{"formula": "Sr2CaIrO6 (P21/c, with antiferromagnetic layers stacked antiferromagnetically, by neutron diffraction, at low temperature)", "source": "measured", "magnetic order": "antiferromagnetic"}
{"formula": "CaTcO3 (Pnma, by neutron diffraction)", "source": "measured", "magnetic order": "antiferromagnetic"}
{"formula": "NiC8H12N4O2B2F8 (I4/mcm, powder, tetragonal, 1.5 K)", "source": "measured", "magnetic order": "antiferromagnetic"}
{"formula": "Mg0.5Zn0.5Fe2O4 (Fd-3m, ceramic, cubic spinel)", "source": "measured", "magnetic order": "ferrimagnetic"}
{"formula": "DySi2Ru2 (I4/mmm, of the Dy moments, in a long-period commensurate pattern, from magnetisation, specific heat and resistivity, on a single crystal and a polycrystal, at low temperature, for Dy)", "source": "measured", "magnetic order": "antiferromagnetic"}
{"formula": "CeRh3B2 (P6/mmm, hexagonal CeCo3B2-type)", "source": "measured", "magnetic order": "ferromagnetic"}
{"formula": "LaCo2P2 (I4/mmm, powder, tetragonal ThCr2Si2-type)", "source": "measured", "magnetic order": "ferromagnetic"}
{"formula": "TeVO4 (P21/c, monoclinic beta)", "source": "measured", "magnetic order": "antiferromagnetic"}
{"formula": "NdNiO2 (P4/mmm, down to 1.7 K, by neutron diffraction, on a powder)", "source": "measured", "magnetic order": "none"}
{"formula": "Fe2GeO4 (Fd-3m, an incommensurate amplitude wave, k near (2/3, 2/3, 0), at 2 K, by neutron diffraction, on a powder)", "source": "measured", "magnetic order": "antiferromagnetic"}
{"formula": "CaCu3Ge4O12 (Im-3, at 5 K, by magnetisation measurements, on a polycrystal)", "source": "measured", "magnetic order": "ferromagnetic"}
{"formula": "Co3Sn2S2 (R-3m, shandite)", "source": "measured", "magnetic order": "ferromagnetic"}
{"formula": "MnPt (P4/mmm, with collinear moments)", "source": "measured", "magnetic order": "antiferromagnetic"}
{"formula": "O7Ti2Tm2 (Fd-3m, with a nonmagnetic singlet ground state)", "source": "measured", "magnetic order": "none"}
{"formula": "Mn2O3 (Ia-3, in a complex noncollinear pattern)", "source": "measured", "magnetic order": "antiferromagnetic"}
{"formula": "Er2Be2SiO7 (P-421m, powder, tetragonal, 0.28 K)", "source": "measured", "magnetic order": "antiferromagnetic"}
{"formula": "Cu4O3 (I41/amd, noncollinear, with k = (1/2, 1/2, 1/2), at low temperature)", "source": "measured", "magnetic order": "antiferromagnetic"}
{"formula": "Pr5Si4 (P41212, at low temperature)", "source": "measured", "magnetic order": "ferromagnetic"}
{"formula": "DyOCl (P4/nmm, powder, tetragonal PbFCl-type, 3.5 K)", "source": "measured", "magnetic order": "antiferromagnetic"}
{"formula": "BaV3O8 (P21/m, by heat capacity and susceptibility, on a polycrystal, at low temperature)", "source": "measured", "magnetic order": "antiferromagnetic"}
{"formula": "GdMn6Sn6 (P6/mmm, hexagonal HfFe6Ge6 type)", "source": "measured", "magnetic order": "ferrimagnetic"}
{"formula": "NaIrO3 (Cmcm, from 2 to 300 K, by magnetic susceptibility, on a polycrystal)", "source": "measured", "magnetic order": "none"}
{"formula": "CaMnSi (P4/nmm, by neutron diffraction)", "source": "measured", "magnetic order": "antiferromagnetic"}
{"formula": "YbMn2Ge2 (I4/mmm, of the Mn moments, in a canted pattern, at 10 K, by neutron diffraction, on a powder, for Mn)", "source": "measured", "magnetic order": "antiferromagnetic"}